AgNb0.35Ta0.65O3 has a forbidden gap of about 3.0 eV. Nb₃Ag is a metallic conductor, and has no forbidden gap. For iron(III) niobate (FeNbO₄), the forbidden gap is around 2.05 eV. The forbidden gap in niobium(V) chloride (NbCl₅) amounts to 2.7 eV. Niobium phosphide has a forbidden gap of 0 eV. It is a metal. For LiNb0.55Ta0.45O3, the forbidden gap is approximately 3.97 eV.